CaIrSi₃ is metallic, so its band gap is 0 eV. Ca₃Ir₄Ge₄ has no band gap: it is a metal.